{"formula": "N2O5 (P63/mmc, at 298 K)", "source": "experimental", "formation enthalpy [kJ/mol]": -43.1}
{"formula": "BaZrO3 (Pm-3m, powder, cubic perovskite, 298.15 K)", "source": "experimental", "formation enthalpy [kJ/mol]": -1780}
{"formula": "Y2BaCuO5 (Pnma, orthorhombic Pnma, 298 K)", "source": "experimental", "formation enthalpy [kJ/mol]": -2656}
{"formula": "Li2U(MoO5)2 (P-1, powder, 298 K)", "source": "experimental", "formation enthalpy [kJ/mol]": -3456}
{"formula": "Al2Si2H4O9 (P1, powder, 298 K)", "source": "experimental", "formation enthalpy [kJ/mol]": -4115}
{"formula": "Ni2MnSn (Fm-3m, 298 K)", "source": "experimental", "formation enthalpy [kJ/mol]": -118.8}
{"formula": "Li3BN2 (P42/mnm)", "source": "experimental", "formation enthalpy [kJ/mol]": -534.5}
{"formula": "ZnWO4 (P2/c, 298 K)", "source": "experimental", "formation enthalpy [kJ/mol]": -1231}
{"formula": "Zr2Ni (I4/mcm, powder)", "source": "experimental", "formation enthalpy [kJ/mol]": -112}
{"formula": "Ba3Si4 (P42/mnm, powder)", "source": "experimental", "formation enthalpy [kJ/mol]": -354.9}